Going from Cu6PS5Br to LaOCuSe, the energy gap rises from 2.2 eV to 2.8 eV.